Q: What unit cell has been measured for Dy2CoGa8 (P4/mmm, powder, tetragonal Ho2CoGa8 type)?
A: a = 4.231 Å, c = 11.027 Å.

Task: give the experimental result for HfSi2 (Cmcm).
Answer: unit cell a = 3.672 Å, b = 14.57 Å, c = 3.641 Å, 16.23 Å³ per atom

Task: give the experimental result for C8H24Cl6N2Re (Fm-3m).
Answer: unit cell a = 12.76 Å, 12.67 Å³ per atom

Q: What unit cell has been measured for Cu0.04Zn0.96Cr2Se4 (Fd-3m, 295 K)?
A: a = 10.492 Å.

Task: give the experimental result for LiCoO2 (R-3m, 298 K).
Answer: unit cell a = 2.815 Å, c = 14.052 Å, 8.04 Å³ per atom

Task: give the experimental result for Li3AsO4 (Pnma, powder).
Answer: unit cell c = 5.05 Å

Q: What unit cell has been measured for C6H15O2N4Cl (P1, 293 K)?
A: 8.69 Å³ per atom.

Task: give the experimental result for Ce2B5H7C4O14 (Cc, 293 K).
Answer: unit cell 11.18 Å³ per atom

Task: give the experimental result for HoGeAu (P63mc).
Answer: unit cell a = 4.401 Å, c = 7.233 Å, 20.22 Å³ per atom

Q: What unit cell has been measured for YbRh2 (Fd-3m, powder)?
A: a = 7.432 Å.

Task: give the experimental result for B2Pd5 (C2/c).
Answer: unit cell 12.29 Å³ per atom

Task: give the experimental result for Fe1.59Ni1.41P (I-4, 295 K).
Answer: unit cell a = 9.027 Å, c = 4.456 Å

Q: What unit cell has been measured for BaCoP2O7 (P-1)?
A: a = 5.323 Å.

Task: give the experimental result for Bi2OS2 (P4/nmm, powder, tetragonal layered, CeOBiS2 type, 300 K).
Answer: unit cell a = 3.961 Å, c = 13.802 Å

Task: give the experimental result for FeCO3 (R-3c).
Answer: unit cell a = 4.692 Å, c = 15.38 Å, 9.77 Å³ per atom

Q: What unit cell has been measured for TbTe3 (Cmcm)?
A: b = 25.48 Å.

Q: What unit cell has been measured for CrPbO4 (Pnma)?
A: a = 8.67 Å, b = 5.59 Å, c = 7.13 Å, 14.40 Å³ per atom.

Task: give the experimental result for Ti4Tl2O9 (C2/m).
Answer: unit cell 13.78 Å³ per atom

Q: What unit cell has been measured for Tm0.25Dy0.75Al2 (Fd-3m)?
A: a = 7.827 Å.

Q: What unit cell has been measured for InTeO3F (P21/c)?
A: c = 7.939 Å.

Q: What unit cell has been measured for Mo0.98B1.02 (Cmcm)?
A: a = 3.15 Å, b = 8.488 Å, c = 3.082 Å.

Task: give the experimental result for ZrGa3 (I4/mmm).
Answer: unit cell a = 3.971 Å, c = 8.729 Å, 17.21 Å³ per atom

Q: What unit cell has been measured for LaPtIn (P-62m, powder, hexagonal ZrNiAl-type, 300 K)?
A: a = 7.699 Å, c = 4.133 Å.

Q: What unit cell has been measured for C6H4BrNO (P21/c, 290 K)?
A: c = 6.908 Å.

Q: What unit cell has been measured for Yb5Si4 (Pnma, 293 K)?
A: a = 7.263 Å, b = 14.781 Å, c = 7.703 Å, 22.97 Å³ per atom.

Task: give the experimental result for Sb4Br2O5 (P21/c, 293 K).
Answer: unit cell a = 6.607 Å, b = 5.143 Å, c = 13.47 Å

Task: give the experimental result for (NH4)2Ir0.55Os0.45Cl6 (Fm-3m, powder, cubic, 293 K).
Answer: unit cell a = 9.884 Å

Task: give the experimental result for KNaH6PtC4N4O3 (Cc).
Answer: unit cell 13.18 Å³ per atom

Task: give the experimental result for RbEuPO4 (Pnma).
Answer: unit cell a = 7.462 Å, b = 5.649 Å, c = 9.797 Å, 14.75 Å³ per atom

Q: What unit cell has been measured for ZrSi0.66As0.34Te (P4/nmm)?
A: a = 3.711 Å, c = 9.723 Å.

Task: give the experimental result for Zr2Al0.42Bi0.58C (P63/mmc, 211 MAX phase, hexagonal).
Answer: unit cell a = 3.335 Å, c = 14.51 Å

Q: What unit cell has been measured for K3AsO4 (Cccm)?
A: a = 10.601 Å, b = 11.352 Å, c = 16.94 Å, 15.93 Å³ per atom.